Measured properties

HfO2 (P21/c) by measurement -> highest zone-centre phonon 773 cm⁻¹
FeSb2O4 (P42/mbc) by measurement -> highest zone-centre phonon 709 cm⁻¹
MnF2 (P42/mnm, rutile, antiferromagnetic, 5 K) by measurement -> highest zone-centre phonon 480.5 cm⁻¹
MnCO3 (R-3c, rhodochrosite (calcite type), 300 K) by measurement -> highest zone-centre phonon 1419 cm⁻¹
NiMoO4 (C2/m, 295 K) by measurement -> highest zone-centre phonon 961.7 cm⁻¹
PdS (P42/m, ceramic, tetragonal PdS, 10 K) by measurement -> highest zone-centre phonon 400.1 cm⁻¹
LaSb3O9 (Cmcm, powder) by measurement -> highest zone-centre phonon 860 cm⁻¹
HoAsO4 (I41/amd) by measurement -> highest zone-centre phonon 895 cm⁻¹
Zr0.988Hf0.012S2 (P-3m1, 5 K) by measurement -> highest zone-centre phonon 325 cm⁻¹
C14H16N3O7V (Pbcm) by measurement -> highest zone-centre phonon 3508 cm⁻¹
VCu3Se4 (P-43m, nanostructure) by measurement -> highest zone-centre phonon 345.8 cm⁻¹
Fe(IO3)3 (P63) by measurement -> highest zone-centre phonon 831 cm⁻¹
InSb (F-43m) by measurement -> highest zone-centre phonon 184.8 cm⁻¹
C2N2Se3 (Pnma, powder) by measurement -> highest zone-centre phonon 2130 cm⁻¹
Sb2Se3 (Pnma, orthorhombic Pbnm) by measurement -> highest zone-centre phonon 213.3 cm⁻¹
CeO2 (Fm-3m, powder, cubic fluorite) by measurement -> highest zone-centre phonon 462 cm⁻¹
YbAsO4 (I41/amd) by measurement -> highest zone-centre phonon 903 cm⁻¹
SmVO4 (I41/amd, powder) by measurement -> highest zone-centre phonon 873 cm⁻¹
Cs2ReF6 (P-3m1, 295 K) by measurement -> highest zone-centre phonon 609 cm⁻¹
Sb2Te3 (R-3m, rhombohedral) by measurement -> highest zone-centre phonon 165 cm⁻¹
Al4C3 (R-3m, powder) by measurement -> highest zone-centre phonon 864.4 cm⁻¹
MgWO4 (P2/c, wolframite) by measurement -> highest zone-centre phonon 916.8 cm⁻¹
GaAs0.525P0.475 (F-43m) by measurement -> highest zone-centre phonon 364.8 cm⁻¹
KAl(MoO4)2 (P-3m1, powder, 295 K) by measurement -> highest zone-centre phonon 1003 cm⁻¹
WSSe (P3m1, film, 1 layer, 10 K) by measurement -> highest zone-centre phonon 422 cm⁻¹
Co0.25Cu0.75Fe2O4 (Fd-3m) by measurement -> highest zone-centre phonon 702 cm⁻¹
Si3N4 (P31c, powder) by measurement -> highest zone-centre phonon 1034 cm⁻¹
Al2O3 (R-3c, ceramic, corundum) by measurement -> highest zone-centre phonon 751 cm⁻¹
Ge0.84Sn0.16 (Fd-3m, 300 K) by measurement -> highest zone-centre phonon 290 cm⁻¹
RbO2 (I4/mmm, 300 K) by measurement -> highest zone-centre phonon 1140 cm⁻¹
InAs (F-43m) by measurement -> highest zone-centre phonon 216.3 cm⁻¹
LiV2O5 (Pnma, orthorhombic layered) by measurement -> highest zone-centre phonon 1005 cm⁻¹